| Material | E_g (eV) |
|---|---|
| Cs₃BAs₂ | 1.8 |
| As₂Se₃ | 2.1 |
| In0.99Ga0.01As | 0.41 |
| Hg₃AsSe₄Br | 2.1 |
| V₃As | 0 |
| Ga0.877In0.123As0.112Sb0.888 | 0.58 |